| Material | Eg (eV) |
|---|---|
| CeCoSi | 0 |
| CsCdCeSe₃ | 2.4 |